Laboratory data

## Fe3Ge (P63/mmc, polycrystal, 5 K): Saturation moment at 5 K of ferromagnetic Fe-rich hexagonal D019 Fe3Ge, per Fe3.3Ge formula unit (3.3 Fe atoms, spins parallel)
Lab-measured results
value: 6.7 muB per Fe3.3Ge formula unit